Eg(Eu(CdP)2) = 1.23 eV.

The valence and conduction bands of Cd2Os2O7 are separated by 0.08 eV.

CdGa2S4 has a bandgap of 3.44 eV.

Eu(CdSb)2 and Cd2NF have bandgaps of 0.52 and 2.48 eV, respectively.

Tl2CdGeSe4 possesses a bandgap of 1.71 eV.